BiOIO3 has a wider band gap (3.2 eV) than bismuth disulfide (1.1 eV).

LiBi4Nb3O14 has a band gap of 3.0 eV.

The accepted value for the band gap of AgSb0.3Bi2.7S5 is about 0.6 eV.

For beryllium, the band gap is zero.

Cd0.9Be0.1Te is a semiconductor with a band gap of around 1.72 eV.